CaMnBi2
Bandgap: 0 eV

Mn2AlB2
Bandgap: 0 eV

Mn2V2O7
Bandgap: 1.75 eV

MnO2 (β)
Bandgap: 0.26 eV